Rh₃Te₄ is a metal, with no band gap.

Take the band gap of KAgTeS₃ to be about 2.4 eV.

Zn0.1Cd0.9Te0.1S0.9 is a semiconductor. Its band gap is approximately 2.16 eV.

Consider Bi₂Te₂S, which has a band gap of around 0.22 eV.

Pt₃Te₄ has a band gap of 0 eV. It is a metal.

Pb0.93Sn0.07Te is a narrow-gap material. Its band gap is 0.16 eV.